What is the band gap of CeFeGe₃? It has none, as it is a metal.

FeNb₂O₆'s band gap is 2.08 eV.

The accepted value for the band gap of Fe₂O₃ is approximately 2.2 eV.

E_g(CeFe₂Al₁₀) = 0.06 eV.

EuFe₂As₂ is a metal, with no band gap.

CuFeS₂ is a semiconductor. Its band gap is around 0.53 eV.